The bandgap of Sc(IO3)3 is 4.52 eV.

E_g(TeI (α)) = 1.32 eV.